| Compound | Gap (eV) |
|---|---|
| CdSnSBr2 | 2.72 |
| Cd0.9Be0.1Te | 1.72 |
| CsCdAuS2 | 3.06 |
| Cd0.277Hg0.723Te | 0.2 |
| SrCdSnSe4 | 1.54 |
| Cd2NF | 2.48 |
| Cd0.908Zn0.092Te | 1.56 |
| LiCdP | 1.3 |
| Cd0.9766Zn0.0234Te | 1.51 |
| SrCd2P2 | 1.29 |